Bi2O2(BO2(OH)) is a semiconductor whose bandgap is approximately 2.85 eV.

RbH3(SeO3)2 has a wider bandgap (4.84 eV) than C5H6IN3O2 (2.53 eV).

Going from GdBrH2 to H2O, the bandgap rises from 2.66 eV to 7.4 eV.

E_g(LaH3) = 1.87 eV.

The valence and conduction bands of NaH4C3N3O4 are separated by about 5.06 eV.

Zn2BHO4's bandgap is around 5.33 eV.

C4H4N6O5 is a semiconductor. Its bandgap is 2.45 eV.

Consider U3F12(H2O), which has a bandgap of about 3.8 eV.